| Crystal | E_g (eV) |
|---|---|
| silver gallium disulfide | 2.7 |
| elemental gallium (Ga) | 0 |